[experimental] CsAuI3 (I4/mmm): Rate at which the band gap of tetragonal CsAuI3 closes under applied pressure (not biaxial strain), close to the tetragonal-orthorhombic transition; a positive value means the gap narrows by this much per GPa of compression: value = 0.2 eV/GPa
[experimental] HfSe2 (P-3m1): Rate of change dEg/dP of the indirect band gap of bulk 1T-HfSe2 with hydrostatic pressure; negative means the gap narrows with pressure: value = -0.1 eV/GPa
[experimental] GaAs (P63mc, nanostructure): Linear hydrostatic pressure slope of the E0 + Δ transition (crystal-field split-off valence band to conduction band, not the fundamental gap) of wurtzite GaAs at room temperature, over 0 to 7 GPa (positive means it rises under compression), fitted to two Raman resonances and a literature zero-pressure value of 1.86 eV; +/-0.011: value = 0.084 eV/GPa
[experimental] TaCu3Se4 (P-43m, powder): pressure coefficient of the band gap, 0 to 5.5 GPa: value = -0.032 eV/GPa